Band gap
- Pb₅Sb₈S₁₇: 1.5 eV
- PbTaSe₂: 0 eV
- PbBi₂Te₄: 0.2 eV
- Pb₂WO₅ (C2/m): 3.9 eV